Band-gap energy
- Pb0.8Sn0.2S: 1.22 eV
- dicalcium plumbide (Ca2Pb): 0.46 eV
- Sb2PbO6: 3.54 eV
- Pb4Pt: 0 eV
- CuLaPbS3: 1.5 eV
- PbIn6Te10: 1.08 eV